Manganous oxide ($E_g$ = 3.6 eV) is a wide-gap material.

The gap of Rb0.25WO3 is 0 eV, as it is metallic.

What is the gap of Cu6Si6O18? It is 3.52 eV.

CsLa2Ti2NbO10 has a 3.85 eV gap.

Strontium bismuth niobate (SrBi2Nb2O9) has a wider gap (3.43 eV) than Ti0.875V0.125O2 (2.59 eV).